What is the bandgap of CaRbFe4As4? It has none, as it is a metal. AsPd2 is a metal ($E_g$ = 0 eV). Ba2As2S5 is characterized by a bandgap of 2.02 eV. LaCo2AsN has no bandgap: it is a metal. GaP0.8As0.2 exhibits a bandgap of around 2.2 eV. Th3As4 is a narrow-gap material with a bandgap of approximately 0.43 eV.